Band gap
- IrS2: 0.9 eV
- HgGaInS4: 2.41 eV
- Ge2SeS: 1.28 eV
- BaFe2S3: 0.16 eV
- Na2BaSnS4: 3.27 eV
- LiLaSiS4: 3.71 eV
- Pb3Sb8S15: 1.6 eV
- Tl2Ge2S5: 2.6 eV
- ZnBaOS: 3.9 eV
- NaAsS2: 2.23 eV